Lu2SO2 has a band gap of around 4.48 eV. Scandium(III) sulfide is known to have a band gap of 2.8 eV.